- YAl3 (P63/mmc, 773 K): La-rich edge of the miscibility gap between Ni3Sn-type YAl3 and LaAl3 at 500 °C, given as the highest Y fraction x of the La-rich YxLa1-xAl3 solid solution (single phase again once La replaces at least 84% of the Y): value (experimental) 0.16 Y fraction x of the rare-earth sites